compound, source, thermal conductivity of the isotopically enriched crystal [W/(m K)]
"BN (F-43m, 295 K)", measured, 1600